LiBr
Bandgap: 7.6 eV

Li₂B₄O₇
Bandgap: 10.1 eV

Li₂CdSnS₄
Bandgap: 3.26 eV

Li₄SnS₄
Bandgap: 3.54 eV

La₃LuSe₆
Bandgap: 1.26 eV

Lu₂Si₂O₇
Bandgap: 7.15 eV

Lu₂EuSe₄
Bandgap: 1.7 eV

LuCoC₂
Bandgap: 0 eV

LuRhO₃
Bandgap: 2.2 eV

LuRh₂
Bandgap: 0 eV